Reported measurements

Researchers measured Fe4O5 (Cmcm, powder, high-pressure Fe4O5, 300 K) and found that its bulk modulus is 188 GPa.

Researchers measured Al2O3 (R-3c) and found that its bulk modulus is 254 GPa.

When Sr2IrO4 (I41/acd, powder, 20 K) is measured, the bulk modulus is 162 GPa.

Researchers measured PbBi2Te4 (R-3m, powder) and found that its bulk modulus is 41.5 GPa.

Researchers measured Mg0.83Fe0.17O (Fm-3m, NaCl-type (rocksalt), high-spin, 300 K) and found that its bulk modulus is 160.7 GPa.

When Nb3Te4 (P63/m, powder) is measured, the bulk modulus is 70 GPa.

When KF (Fm-3m, 4.2 K) is measured, the bulk modulus is 34.2 GPa.

Researchers measured Fe3Al (Fm-3m) and found that its bulk modulus is 147 GPa.

When Ni3V2O8 (Cmce, powder) is measured, the bulk modulus is 143 GPa.